Ca2Si5N8
Band-gap energy: 4.96 eV

MnZn(GeN2)2
Band-gap energy: 2.6 eV

LuN
Band-gap energy: 1.6 eV

CaMg1.42Zn0.58N2
Band-gap energy: 2.8 eV

Cu3N
Band-gap energy: 1.75 eV

C16H24Br2Cl2CuN2
Band-gap energy: 2.09 eV

SrSi2O2N2
Band-gap energy: 5.88 eV

Al5C3N
Band-gap energy: 2.2 eV

LaN5Si3
Band-gap energy: 4.5 eV

CuSCN
Band-gap energy: 3.5 eV